Values from experiment

formula & method & unit cell \\
\hline
Te2P2O9 (Cc, 298 K) & experiment & a = 5.382 Å, b = 13.699 Å, c = 9.587 Å \\
V (Im-3m) & experiment & a = 3.029 Å, 13.89 Å³ per atom \\
IrAs3 (Im-3, powder, unfilled skutterudite) & experiment & a = 8.47 Å \\
KErMo2O8 (Pbcn, 100 K) & experiment & a = 5.06 Å, b = 18.197 Å, c = 7.892 Å, 15.14 Å³ per atom \\
NdTaO4 (C2/c) & experiment & b = 11.23 Å \\
SmOs4P12 (Im-3, polycrystal) & experiment & a = 8.075 Å \\
C8H10K2N2Zn (C2/c, 170 K) & experiment & 14.08 Å³ per atom \\
Ga2O3 (C2/m, monoclinic beta) & experiment & a = 12.21 Å, b = 3.04 Å, c = 5.8 Å \\
C3H7N9O4 (P21/c, 163 K) & experiment & a = 7.304 Å, b = 6.395 Å, c = 18.719 Å \\
DyGe2Pt (Immm) & experiment & a = 4.29 Å, b = 8.716 Å, c = 16.37 Å, 19.13 Å³ per atom \\
NH4MoIO6 (Pna21, 296 K) & experiment & a = 7.789 Å, b = 10.221 Å, c = 7.344 Å, 11.24 Å³ per atom \\
SrDyCuSe3 (Pnma, powder) & experiment & a = 10.564 Å \\
H3C5SeN3 (P21/c, 173 K) & experiment & 11.65 Å³ per atom \\
YVO3 (Pnma, powder, orthorhombic distorted perovskite (GdFeO3 type), Pbnm setting, 295 K) & experiment & a = 5.278 Å, b = 5.606 Å, c = 7.574 Å \\
PtBi2 (P31m, trigonal layered, noncentrosymmetric P31m) & experiment & a = 6.571 Å, c = 6.171 Å \\
NaLi2PO4 (Pnma) & experiment & a = 9.976 Å, b = 6.884 Å, c = 4.927 Å, 10.57 Å³ per atom \\